Laboratory data

[measured] Ni (Fm-3m, 6 K): Relaxation volume of one Ni vacancy in fcc nickel, in atomic volumes (negative: the lattice contracts), inferred from the measured Frenkel-pair and self-interstitial values: value = -0.22 atomic volumes